When NbFeO4 (P2/c, powder, 295 K) is measured, the unit cell is a = 4.649 Å, b = 5.616 Å, c = 4.996 Å.
Researchers measured Li3AuO3 (P42/mnm) and found that its unit cell is a = 9.111 Å, c = 3.576 Å, 10.60 Å³ per atom.
Researchers measured Na2UW2O10 (P-1) and found that its unit cell is 13.53 Å³ per atom.
Researchers measured Nd2.01Ca2.99Ge4 (Pnma, orthorhombic Gd5Si4-type, Pnma setting, 200 K) and found that its unit cell is a = 7.601 Å, b = 15.361 Å, c = 8.014 Å.
Researchers measured Ba2InReO6 (Fm-3m) and found that its unit cell is a = 8.258 Å.
Researchers measured Rb3RhCl6 (C2/c, powder) and found that its unit cell is a = 24.955 Å, b = 7.565 Å, c = 12.228 Å.
Researchers measured YbPdAl (Pnma) and found that its unit cell is a = 6.819 Å, b = 4.35 Å, c = 7.801 Å.
Researchers measured ZrC0.99 (Fm-3m) and found that its unit cell is a = 4.698 Å.